Table 3. Band gap of some solids
Material	Eg (eV)
cobaltous iodate	3.7
lithium iodate (LiIO3)	4.37
Tl4PbI6	2.35
mercury(I) iodide	2.37
potassium iodide	6.2
(TaSe4)2I	0.26
Cs3Cu2I5	3.8
sodium iodide	5.9
iron(III) iodate	2.1
chromic iodide (CrI3)	1.2